Forbidden gap
- Pb5Ge3O11: 3.2 eV
- Ba3GeTeS4: 2.5 eV
- Ag8GeS6: 1.39 eV
- Ba3GeS5: 3.0 eV
- GeFe2O4: 2.3 eV
- ScPdGe: 0 eV